BiMn7O12 (P1, powder, triclinic quadruple perovskite) by measurement -> magnetic order antiferromagnetic
HoZrSb (I4/mmm, canted, with an antiferromagnetic component along a, at 2 K, by neutron diffraction) by measurement -> magnetic order ferromagnetic